The accepted value for the bandgap of cesium titanium bromide is 1.8 eV. With a bandgap of around 2.15 eV, Cu3TiO4 is a semiconductor. PtTi3 is a metallic conductor, and has no bandgap. Another example is Ti0.995V0.005O2, with a bandgap of 3.21 eV. With a bandgap of 3.9 eV, La4Ti3O12 is a wide-gap material. Zr0.2Ti0.8S3 possesses a bandgap of 1.19 eV. E_g(tetratitanium heptaoxide) = 0.25 eV. Ti2Co is metallic, so its bandgap is 0 eV. The accepted value for the bandgap of STO (SrTiO3) is approximately 3.2 eV. Ti3S is metallic, so its bandgap is 0 eV.